The accepted value for the bandgap of Ca2FeOsO6 is approximately 1.2 eV.

The accepted value for the bandgap of Ni0.5Zn0.5Fe2O4 is about 2.02 eV.

For bismuth iron chromium oxide (Bi2FeCrO6), Eg = 1.5 eV.

What is the bandgap of gadolinium ferrite (GdFeO3)? It is approximately 2.21 eV.